Some typical values of the band gap are 0.9 eV for NaV2O5, 0.84 eV for CdO, 6.5 eV for Y3Al5O12, 4.5 eV for NaYbO2, 1.2 eV for Ca2FeOsO6 and 5.15 eV for In(OH)3.